Laboratory data

| composition | value [fraction of sites], lab-measured |
|---|---|
| Mn3Al10 (P63/mmc, 296 K): Fraction of the normally empty 2d sites filled by Ni in Ni-doped Mn3Al10 of composition Al20Mn5.37Ni1.31 (4.9 at.% Ni); all three Al sites refine as fully occupied by Al | 0.342 |